When AgVO3 (Cm, by thermal measurement) is measured, the melting point is 749 K. When Mg2Ca (P63/mmc) is measured, the melting point is 988 K.